Rh₂Y₃ has a band gap of 0 eV. It is a metal.

The conduction band of Y₂S₃ lies around 2.58 eV above its valence band.

Consider Xe, which has a band gap of about 9.3 eV.

The valence and conduction bands of WSe₂ are separated by 1.2 eV.

What is the band gap of IrW₃? It has none, as it is a metal.

The accepted value for the band gap of Bi2Mo0.94W0.06O6 is 2.56 eV.